Bandgap
- Zn2Te3O8: 3.75 eV
- zinc germanate (Zn2GeO4): 4.68 eV
- lithium zinc nitride (LiZnN): 1.98 eV
- Sr2Ni0.8Zn0.2TeO6: 3.76 eV
- zinc difluoride: 7.0 eV
- CaMgZnN2: 2.45 eV
- Zn0.76Ga0.24N0.24O0.76: 2.83 eV
- Ca2ZnN2: 1.6 eV
- zinc iodide (ZnI2): 4.75 eV
- zinc aluminum selenide: 3.5 eV